Na₆CdS₄ and Cd(SbO₃)₂ have energy gaps of 2.92 and 3.48 eV, respectively. For Cu2CdGeS3.2Se0.8, the energy gap is around 1.88 eV. It takes approximately 0.55 eV to lift an electron across the energy gap of Cd₃P₂. SrCd₂P₂ possesses an energy gap of approximately 1.29 eV. Another example is Zn0.07Cd0.93S, with an energy gap of approximately 2.5 eV.